| Compound | Eg (eV) |
|---|---|
| BiMnVO5 | 1.8 |
| MnTa4S8 | 0 |
| MnGa2Se4 | 2.5 |
| Li3CaMnN3 | 1.19 |
| MnGe | 0 |
| Mn5Ge3 | 0 |